Reported measurements

| composition | value [1], experimental |
|---|---|
| Si (Cmcm, powder): Pressure derivative of the bulk modulus, B0' = dB/dP at zero pressure, of open-framework Si24, from a third-order Birch-Murnaghan fit (B0 = 91 GPa) to the cell volume under quasi-hydrostatic compression at room temperature; positive means it stiffens under pressure; uncertainty 0.5 | 5.3 |
| BN (F-43m, cubic zinc blende, 300 K): B0', Vinet fit | 3.62 |
| Sr(FeAs)2 (I4/mmm, powder, 295 K): Axial ratio c/a of SrFe2As2 in the collapsed tetragonal phase above about 10 GPa hydrostatic pressure, down from about 3.15 at ambient pressure (room temperature, approximate) | 2.65 |
| Cs3Sb2Br9 (P-3m1, powder, trigonal layered halide perovskite): B', third-order Birch-Murnaghan fit up to about 8 GPa | 6.3 |
| Al2O3 (R-3c): Isothermal Anderson-Grüneisen parameter δT = -K_T (∂ ln α_V/∂P)_T, dimensionless; positive means the volume expansion coefficient falls under pressure. Temperature average, fitted to bulk moduli and expansion measured against temperature at 1 bar, not measured under pressure | 5.21 |
| Mo (Im-3m, powder, bcc, 300 K): K0', third-order Birch-Murnaghan fit to 300 K data | 3.6 |
| Ta (Im-3m, 295 K): Electrical resistance of tantalum at room temperature under a pressure of 30,000 kg/cm2 (2.94 GPa), as the ratio R/R0 to its resistance at 1 atm (below 1 means pressure lowers it; resistance, not corrected to resistivity) | 0.954 |
| Sb (R-3m, 300 K): Zero-pressure mode Grüneisen parameter -dlnω/dlnV of the A1g Raman mode, from its hydrostatic pressure slope and a bulk modulus of 39.7 GPa; negative means softening on compression | -0.48 |
| BaSnO3 (Pm-3m, powder, 295 K): Pressure derivative of the bulk modulus, B0' = dB/dP, of cubic BaSnO3 under hydrostatic pressure up to about 49 GPa at room temperature (positive means it stiffens on compression; third-order Birch-Murnaghan fit with B0 = 176 GPa) | 5.4 |
| CeRuPO (P4/nmm): Axial ratio c/a of tetragonal CeRuPO at ambient pressure, the start of a compression run in which it falls linearly to 2.024 at 5.9 GPa | 2.051 |
| FeSe (Cmme, powder, 50 K): Fractional coordinate z of Se (height above the Fe plane divided by c) at 0.391 GPa and 50 K (0.2659 at 0.028 GPa) | 0.2679 |
| LaC2 (I4/mmm, powder, 295 K): Pressure derivative of the bulk modulus, B' = dB/dP at zero pressure, of tetragonal LaC2, from a Birch fit to the cell volume up to 13 GPa at room temperature (positive means stiffening under pressure; uncertainty 1.5; fitted with B0 = 76.3 GPa) | 4.6 |
| ZrTiO4 (Pbcn, ceramic, columbite-type (alpha-PbO2), disordered cations, 300 K): B0', third-order Birch-Murnaghan | 3.6 |
| TiTe2 (P-3m1, powder, 1T, CdI2-type trigonal): B0' from Murnaghan EOS fit up to 8 GPa | 7.19 |
| LaScO3 (Pnma, powder, 295 K): Orthorhombic strain s = 2(b - a)/(a + b), Pbnm axes, with 60% of the La replaced by Y (up from 0.019 in LaScO3) | 0.038 |
| Sn3N4 (Fd-3m, powder, cubic spinel): K0', third-order Birch-Murnaghan fit, quasi-hydrostatic | 3.97 |
| NiO (Fm-3m, film): Cube-axis Poisson ratio nu of (001) NiO films under biaxial tension of up to about +0.8% (positive is tensile), defined by out-of-plane strain = -2 nu/(1 - nu) times in-plane strain; a positive value means c contracts under in-plane tension | 0.21 |
| BaGa2 (P6/mmm, 274 K): Fractional height z along c of the half-occupied split Ga/Ge site (4h of P6/mmm, Ba at z = 0) in BaGaGe (BaGa2 with half of the Ga replaced by Ge) at 274 K; a flat honeycomb layer has z = 0.5, so a lower value means randomly buckled layers | 0.4647 |
| LiNbO3 (R3c, 295 K): Pressure derivative dB/dP of the bulk modulus of LiNbO3 at zero pressure (positive means stiffening under compression), from a Birch-Murnaghan fit to the cell volume under hydrostatic pressure of 0 to 13 GPa at room temperature (uncertainty 0.5) | 2.9 |
| La2O3 (P-3m1, powder): Pressure derivative dB/dP of the bulk modulus of A-type La2O3 at zero pressure, positive meaning stiffening under pressure (equation of state with B0 = 113 GPa) | 6 |
| Fe3Mo3N (Fd-3m, powder): Pressure derivative of the bulk modulus, dB/dP at zero pressure, from the cell volume under hydrostatic (not uniaxial) compression up to 50 GPa at room temperature; positive means stiffening under compression (uncertainty 0.4) | 4.2 |
| Fe (Im-3m, 295 K): Elastic (Zener) anisotropy ratio 2c44/(c11-c12) of bcc Fe with 11.3 at.% Be at room temperature (1 would be isotropic) | 3.55 |
| In (I4/mmm, polycrystal, 295 K): ratio of a polycrystal's electrical resistance at a nearly hydrostatic pressure of 10,000 kgf/cm2 (0.98 GPa) to that at 1 atm, at room temperature, not corrected for the change of the sample's dimensions | 0.891 |
| Rb (Im-3m, 295 K): Thermodynamic Grüneisen parameter of solid rubidium at 295 K in the zero-pressure limit, deduced from compression isotherms measured up to 20 kbar | 1.26 |